Table 2. Bandgap of some solids
Material	$E_g$ (eV)
ZnIn2Se4	1.82
HfSe2	1.13
Hf3SeS5	1.73
AgGaSnSe4	1.7
Li3Ge3Se6	2.08
Ba2AsSbSe5	1.43